compound, source, unit cell
Nb0.6Ti0.4Se2 (P-3m1), measured, "a = 3.498 Å, c = 6.132 Å"
LiSr0.995Eu0.005H3 (Pm-3m), measured, a = 3.835 Å
"BaCo2As2O8 (R-3, 293 K)", measured, "a = 5.007 Å, c = 23.491 Å, 13.08 Å³ per atom"
Ho4Ga21Ni10 (C2/m), measured, 15.07 Å³ per atom
ThSi2 (P6/mmm), measured, "a = 3.985 Å, c = 4.22 Å, 19.35 Å³ per atom"
BaCeI4 (C2/c), measured, b = 14.98 Å
"C22H40N2O4 (P-1, 180 K)", measured, "a = 5.473 Å, b = 6.878 Å, c = 16.382 Å"
"Zn0.9889Cd0.0111S (F-43m, 298 K)", measured, a = 5.414 Å
YCuIn0.63Al0.37 (P-62m), measured, c = 3.905 Å
"Ho3CoGaS7 (P63, powder)", measured, a = 9.506 Å
"H5C2N3O3 (Cc, 77 K)", measured, 8.42 Å³ per atom
CeClO (P4/nmm), measured, "a = 4.087 Å, c = 6.854 Å, 19.08 Å³ per atom"